What is the band gap of silver(I) sulfate? It is 3.86 eV.

Neodymium indium oxide (NdInO3) is known to have a band gap of about 4.13 eV.